Q: What unit cell has been measured for BaMnB2O5 (P21/c, monoclinic layered pyroborate, P21/c setting, 300 K)?
A: a = 8.287 Å, b = 8.657 Å, c = 6.526 Å.

Task: give the experimental result for C7H5ClN2O2 (P-1, 298 K).
Answer: unit cell 12.06 Å³ per atom

Q: What unit cell has been measured for Ba3B6H2O13 (Pc, 298 K)?
A: 11.55 Å³ per atom.

Q: What unit cell has been measured for C18H20N2PbS4 (P2/c, 100 K)?
A: 10.89 Å³ per atom.